Bandgap
- K2TiCu2S4: 2.04 eV
- TiSe2: 0.08 eV
- BaLa2Ti3O10: 3.33 eV
- Li2TiTeO6: 3.67 eV